Table 9. Band-gap energy of some solids
Material	$E_g$ (eV)
Cu2V2O7	2.2
V2PbO6	2.6
ScV0.2P0.8O4	4.18
Gd2FeSbO7	2.15
BaO	4.0
CoTeO4	2.42
SiO2	9.0
Ca2SnO4	5.05
WO3	2.7
CrTaO4	2.82